Some typical values of the forbidden gap are 4.4 eV for yttrium niobate and 1.28 eV for YMO (YMnO₃).